Al6Re is a metal (Eg = 0 eV). Zirconium dialuminide has a band gap of 0 eV. It is a metal. For Al4SiC4, the band gap is approximately 2.5 eV. AuAl is metallic, so its band gap is 0 eV. With a band gap of 2.5 eV, aluminum telluride is a semiconductor. Consider Al2CdSe4, which has a band gap of approximately 2.95 eV. NaAlSi has no band gap: it is a metal. The band gap of aluminium antimonide is around 1.6 eV. What is the band gap of ThAl3? It has none, as it is a metal. The band gap in CuAl0.75Ga0.25O2 amounts to about 3.17 eV.